The valence and conduction bands of silver bismuthate are separated by 0.87 eV.

The accepted value for the bandgap of silver aluminium oxide is around 2.95 eV.

Take the bandgap of Ag2BaSiS4 to be around 2.2 eV.

Silver gallium germanium sulfide (Eg = 2.8 eV) is a semiconductor.

For elemental silver (Ag), the bandgap is zero.

YbAgCu4 is a metallic conductor, and has no bandgap.